Laboratory data

Q: What highest zone-centre phonon has been measured for Zr0.992Hf0.008SiO4 (I41/amd)?
A: 1008 cm⁻¹.